Laboratory data

- InCuTe2 (I-42d): band gap (lab-measured) 1.06 eV
- SrTi0.95Zr0.05O3 (Pm-3m, UV-visible absorption onset): band gap (lab-measured) 3.17 eV
- ZnIn2S4 (P63mc, nanostructure, hexagonal, UV-vis diffuse reflectance): band gap (lab-measured) 2.53 eV
- Ti0.95Sn0.05O2 (I41/amd, nanostructure, UV-vis absorption): band gap (lab-measured) 3.22 eV
- Ga1.952Cu0.048O3 (C2/m, film, UV-vis absorption): band gap (lab-measured) 4.8 eV
- Ge0.95Sn0.05 (Fd-3m, film, photovoltage spectroscopy, 82 K): band gap (lab-measured) 0.59 eV
- Nb8Cu2O21 (C2/m, powder, UV-vis diffuse reflectance): band gap (lab-measured) 1.65 eV
- Zn0.9958Pt0.0042O (P63mc, nanostructure, UV-vis absorption): band gap (lab-measured) 3.15 eV
- Sr2Nb2O7 (Cmc21, powder, layered perovskite, UV-vis diffuse reflectance spectroscopy): band gap (lab-measured) 3.87 eV
- In0.52Al0.48As (F-43m, cathodoluminescence, 4 K): band gap (lab-measured) 1.51 eV
- Mg0.873Sn0.127O (Fm-3m, film, Optical absorption): band gap (lab-measured) 5.79 eV
- WSe2 (P21/m, monolayer, 1T' monolayer, ARPES, 60 K): band gap (lab-measured) 0.12 eV